{"formula": "Ti3AlCN (P63/mmc, 300 K)", "source": "measured", "shear modulus [GPa]": 137}
{"formula": "InAs (F-43m)", "source": "measured", "shear modulus [GPa]": 30}